Bandgap
- nickel disulphide: 0.27 eV
- Ni₁₂P₅: 0 eV
- dinickel silicide: 0 eV
- U₃Ni₃Sn₄: 0 eV
- TmNiSb: 0.26 eV
- nickel cobalt sulfide: 0 eV